Reported measurements

| compound | hole mass [m_e], experimental |
|---|---|
| GaSe (P-6m2, epsilon (AB stacking), in the basal plane, 85 K) | 1.1 |